| Crystal | Gap (eV) |
|---|---|
| LaB4 | 0 |
| SrLa2Ti3O10 | 3.14 |